Table 3. Band gap of some solids
Material	Eg (eV)
KYbSiS4	2.34
YbPd2Sn	0
YbSe	1.35
YbMnO3	1.35
YbAl2	0
Yb2O3	4.9